TlPb2Br0.5I4.5 has an energy gap of 2.39 eV.

CsSnBr2Cl is known to have an energy gap of around 2.1 eV.

It takes 3.33 eV to lift an electron across the energy gap of Pb2BO3Br.

For RbBr, $E_g$ = 7.4 eV.